For Tl₃TaS₄, the gap is 2.6 eV. The gap in Cu₂BaGeS₄ amounts to about 2.49 eV. CuLa₃GeS₇ is characterized by a gap of about 2.57 eV. Another example is Sr₂Sb₂S₃O₂, with a gap of around 2.44 eV.